LiAlB14 has a band gap of about 1.82 eV. The band gap of MnAl6 is 0 eV, as it is metallic. BaAl2B2O7 has a 6.19 eV band gap. Al2Te3 is known to have a band gap of about 2.5 eV. Mn2AlB2 has no band gap: it is a metal. For ZnAl2S4, E_g = 3.42 eV.